The band gap of Al0.9In1.1Se3 is 2.3 eV. Consider In6S7, which has a band gap of 0.64 eV. Consider ZnIn2Te4, which has a band gap of 1.4 eV. InS is a semiconductor whose band gap is 1.9 eV. Al0.28In1.72Se3 (Eg = 2.0 eV) is a semiconductor. For InAs, the band gap is 0.36 eV. What is the band gap of La4InSbS9? It is about 2.07 eV. What is the band gap of Na2In2GeSe6? It is 2.47 eV. HgIn2Te4 possesses a band gap of 0.86 eV. The conduction band of CuGa0.95In0.05S2 lies 2.41 eV above its valence band.